| Compound | Eg (eV) |
|---|---|
| TlV6S8 | 0 |
| Tl0.8In0.8Sn0.2Se2 | 1.79 |
| Tl | 0 |
| Tl6SI4 | 2.04 |
| Tl2SnTe5 | 0.25 |
| Cs2Tl2Cl6 | 2.5 |